For CuS2, the gap is zero.

The valence and conduction bands of RbCu2VS4 are separated by 1.45 eV.

CuPbAsS3 is known to have a gap of around 1.33 eV.

Li4P2S6 has a gap of 3.74 eV.